Sr2ScO3CuS
Band gap: 3.17 eV

Pb2GeS4
Band gap: 2.29 eV

Sr2Sb2S3O2
Band gap: 2.44 eV

EuZrS3
Band gap: 1.09 eV

LiZnPS4
Band gap: 3.38 eV

LaS
Band gap: 0 eV

Ce3Br(SiS4)2
Band gap: 2.82 eV

Na0.3K0.7Ag2PS4
Band gap: 2.89 eV

Ba3Fe2O5Cu2S2
Band gap: 1.03 eV

Cu2SiS3
Band gap: 2.56 eV